Values from experiment

## SnO2 (P42/mnm): Mode Grüneisen parameter, (bulk modulus/frequency) times d(frequency)/dP, of the soft B1g Raman mode (121 cm-1) of rutile SnO2 under small hydrostatic pressure; negative means the mode softens under compression
Measured results
value: -10.44 1

## BeS (F-43m, powder): Pressure derivative of the bulk modulus, dB/dP at zero pressure, of zinc-blende BeS at room temperature (positive: stiffens under compression), from a Birch fit to volume against pressure with B0 = 105 GPa
Measured results
value: 3.5 1

## MoSe2 (P63/mmc, powder, 2Hc layered): B' from third-order Birch-Murnaghan fit with V0 fixed
Measured results
value: 5.6 1

## NaAlSi (P4/nmm, powder, 295 K): Fractional coordinate z of Si (site 2c, Al plane at z = 0) at 0.25 GPa and room temperature (absolute value; lowest point of a compression run)
Measured results
value: 0.20999 1

## FeSi (Pm-3m, polycrystal): Pressure derivative of the bulk modulus, K0' = dK/dP at zero pressure, of CsCl-type (B2) FeSi, from a third-order Birch-Murnaghan fit to the cell volume measured from 0 to 40 GPa at room temperature (V0 = 21.74 A^3 per formula, K0 = 184 GPa; points at 13-17 GPa left out); positive means it stiffens under pressure
Measured results
value: 4.2 1

## La0.5Ca0.5MnO3 (Pnma, orthorhombic perovskite, 300 K): B' of Pnma phase
Measured results
value: 5.7 1

## Hf (P63/mmc, hcp (alpha)): B0', earlier experiment
Measured results
value: 3.29 1

## TiH2 (I4/mmm): Pressure derivative of the bulk modulus, dK/dP at zero pressure (positive means stiffening), of tetragonal TiH2, from a third-order Birch-Murnaghan fit with K0 = 142(7) GPa to volumes from a quasihydrostatic run to 19 GPa and a nonhydrostatic run to 90 GPa together
Measured results
value: 3.3 1